Cerium dicarbide has no energy gap: it is a metal.

CeRhSi2 has an energy gap of 0 eV. It is a metal.

For CeRu4As12, $E_g$ = 0.1 eV.

For CeYbS3, $E_g$ = 1.3 eV.